Laboratory data

compound & method & value [eV per unit Al fraction x] \\
\hline
AlN (Fm-3m, film): Slope of the direct optical gap of rock-salt Cr1-xAlxN against Al fraction x, from a linear fit over x = 0 to 0.75 (100% to 25% Cr on the metal sites); positive means the gap widens with Al, so replacing Al by Cr narrows it & experiment & 2.81 \\